EuCdGeS4
Band gap: 2.5 eV

ZnEuGeS4
Band gap: 2.26 eV

Ga0.999Eu0.001N
Band gap: 3.39 eV

Eu2MnGe2S6O
Band gap: 2.34 eV

europium(II) oxide (EuO)
Band gap: 1.12 eV

Eu2ZnGe2S6O
Band gap: 2.35 eV